Gap
- BiYWO6: 2.71 eV
- Ba2YNbO6: 3.8 eV
- YGe: 0 eV
- YCo2: 0 eV
- Rh3Si5Y2: 0 eV
- Mg2YVO6: 2.9 eV
- Ge2Y: 0 eV
- Pt2Y: 0 eV
- YTaO4: 5.1 eV
- YB2: 0 eV